Table 2. Bandgap of some solids
Material	Eg (eV)
Er2S3	2.58
CeErS3	1.3
LaErS3	1.6
CdEr2S4	1.8